The conduction band of CuBi(WO4)2 lies about 1.8 eV above its valence band. Ca2CuO2Cl2 exhibits a band gap of 2.04 eV.